Measured properties

[experimental] CePtSn (P-62m, powder): unit cell = a = 7.569 Å, c = 4.152 Å
[experimental] C6H5O2NSCl2 (P21/c, 302 K): unit cell = 12.86 Å³ per atom
[experimental] LiC6 (P6/mmm, powder): unit cell = a = 4.32 Å, c = 3.7 Å
[experimental] KC2N3 (Pbcm): unit cell = a = 8.365 Å, b = 6.469 Å, c = 7.213 Å, 16.26 Å³ per atom
[experimental] TiNiSi (Pnma, powder): unit cell = a = 6.139 Å
[experimental] TiFe0.665Co0.5Sb (F-43m, Heusler phase with partly filled 4d site, 300 K): unit cell = a = 5.919 Å
[experimental] SrPdSn3 (I4mm, powder): unit cell = c = 11.252 Å
[experimental] KMnBi (P4/nmm, powder, 8.5 K): unit cell = c = 8.269 Å
[experimental] LaGe (Pnma, polycrystal): unit cell = a = 8.467 Å, b = 4.13 Å, c = 6.11 Å
[experimental] AgAuCl4 (C2/c): unit cell = b = 4.101 Å
[experimental] Cu1.15Zn1.85InS4 (F-43m, sphalerite, cation-disordered, 300 K): unit cell = a = 5.494 Å
[experimental] CeP5 (P21/m): unit cell = a = 4.914 Å, b = 9.623 Å, c = 5.515 Å
[experimental] As2O3 (P21/c): unit cell = 15.30 Å³ per atom
[experimental] C18H4Cl4N4S4 (P-1): unit cell = a = 6.1 Å, b = 7.63 Å, c = 10.25 Å
[experimental] Ba3YB3O9 (P63cm): unit cell = a = 9.419 Å, c = 17.595 Å, 14.08 Å³ per atom
[experimental] MgCd3Se4O12 (P-1, 298 K): unit cell = 14.72 Å³ per atom
[experimental] Eu (Im-3m, 5 K): unit cell = a = 4.551 Å, 47.13 Å³ per atom
[experimental] BiH6C3S2I2N (C2/c, 100 K): unit cell = 17.77 Å³ per atom
[experimental] MnCoGe (Pnma, powder, 295 K): unit cell = a = 5.966 Å, b = 3.822 Å, c = 7.059 Å
[experimental] Ta2NiSe5 (C2/c, monoclinic): unit cell = a = 3.496 Å, b = 12.829 Å, c = 15.641 Å
[experimental] Cu2.207Zn1.045Sn1.002S4 (I-4): unit cell = a = 5.432 Å, c = 10.839 Å
[experimental] SrLaAlO4 (I4/mmm): unit cell = c = 12.636 Å
[experimental] MnFeB2 (Pnma): unit cell = a = 5.54 Å, b = 2.96 Å, c = 4.1 Å
[experimental] HPd (Fm-3m): unit cell = a = 4.085 Å, 8.52 Å³ per atom
[experimental] SiSnPd5 (P4/mmm): unit cell = a = 3.95 Å, c = 6.959 Å
[experimental] PH6AuC4N2F6 (Pa-3, 90 K): unit cell = a = 9.81 Å, 11.80 Å³ per atom
[experimental] CoPH6NO5 (Pmn21, 293 K): unit cell = a = 5.621 Å, b = 8.766 Å, c = 4.797 Å, 8.44 Å³ per atom
[experimental] AgC6O3N4H6 (C2/c, 100 K): unit cell = 14.19 Å³ per atom
[experimental] Sr2SnS3F2 (Pnma): unit cell = a = 5.936 Å, b = 18.842 Å, c = 5.949 Å, 20.79 Å³ per atom
[experimental] K21Tl3Te12O16 (R-3c, 293 K): unit cell = a = 16.913 Å, c = 39.226 Å, 31.15 Å³ per atom
[experimental] NaNd2RuO6 (P21/c): unit cell = 12.79 Å³ per atom
[experimental] Nd3GdAl4O12 (Pnma, 295 K): unit cell = a = 5.29 Å